Reported measurements

PdTe2 (P-3m1): Pressure above which the interatomic distances change abruptly at room temperature, with no discontinuity in the volume-pressure curve | experimental | value 15.7 GPa
BiTeI (P3m1, BiTeI-I (P3m1) to BiTeI-II (Pnma)): P3m1 to Pnma structural transition | experimental | value 9 GPa
Sb (Im-3m, powder, Sb-II to body-centred cubic Sb-III): Sb-II to Sb-III (bcc) | experimental | value 28 GPa
CdTe (Fm-3m): Approximate pressure at which the rock-salt phase forms from zinc blende on compressing Cd0.90Zn0.10Te (10% of the Cd replaced by Zn) | experimental | value 5.5 GPa
SnBr4 (P21/c): Approximate pressure at which, on compression, the ambient monoclinic molecular crystal of SnBr4 begins to transform to a second crystalline phase attributed to dimerisation of the molecules (the change is complete at 21.5 GPa) | experimental | value 10.8 GPa
Ti (Im-3m, powder): Pressure at which titanium becomes body-centred cubic (beta, Im-3m) on compression at room temperature, by a first-order transition from the orthorhombic delta phase (Cmcm) with a volume drop of under 1% | experimental | value 243 GPa
In2O3 (Ia-3, powder): Onset pressure of the transition from cubic Ia-3 to Rh2O3(II)-type Pbcn In2O3 on compression at room temperature in helium, 35.1 GPa (complete above 46 GPa; onset 31 GPa in methanol-ethanol-water). The transition is kinetically hindered, so this is an upper bound on the equilibrium pressure | experimental | value 35.1 GPa
SiIr (Pnma): Pressure above which IrSi forms a monoclinic phase under combined high-pressure and high-temperature treatment (a synthesis threshold with heating, not a room-temperature transition pressure) | experimental | value 25 GPa
Ti2InC (P63/mmc, powder, 295 K): Resistance of the cell volume to compression: zero-pressure isothermal bulk modulus K0 = -V dP/dV, from a Birch-Murnaghan fit (K0' = 4.20) of volume against quasi-hydrostatic pressure up to 53 GPa, with no phase transition seen | experimental | value 148 GPa
InN (P63mc): Pressure at which wurtzite InN transforms to the rocksalt structure on compression | experimental | value 12.1 GPa
Mn2O3 (Ia-3, powder, cubic bixbyite to orthorhombic Cmcm, 300 K): onset of cubic Ia-3 to orthorhombic Cmcm on compression | experimental | value 18.5 GPa
AuAgTe4 (P2/c, monoclinic P2/c to monoclinic P2/m): P2/c to P2/m, onset | experimental | value 5 GPa